Measured properties

[measured] Sr3Co2Cl2O5 (I4/mmm): unit cell = a = 3.891 Å, c = 23.875 Å, 15.06 Å³ per atom
[measured] Ti1.059Al1.9248Ge0.0162 (I41/amd): unit cell = a = 3.973 Å, c = 24.308 Å